For LuMo6S8, the energy gap is zero.

The conduction band of MoTe2 lies around 1.0 eV above its valence band.

The energy gap of MoP is 0 eV, as it is metallic.

The accepted value for the energy gap of Pb2MoO5 is 4.25 eV.

CeMo2Si2C is a metallic conductor, and has no energy gap.

With an energy gap of 1.54 eV, Li2CuMo2O8 is a semiconductor.

What is the energy gap of Mo8P5? It has none, as it is a metal.

It takes around 0.28 eV to lift an electron across the energy gap of MnP4 (C2/c).

LiMn2O4 possesses an energy gap of 1.2 eV.

Mn2B is a metal, with no energy gap.